Bandgap
- LaH₃: 1.87 eV
- LaWN₃: 1.2 eV